CaFeSeO (Pnma)
Band gap: 1.83 eV

TiOBr
Band gap: 1.65 eV